Band-gap energy
- copper aluminium ditelluride (CuAlTe2): 2.06 eV
- Ba3Sc1.5In0.5O5Cu2S2: 2.8 eV
- CsCuZrS3: 1.42 eV
- copper (Cu): 0 eV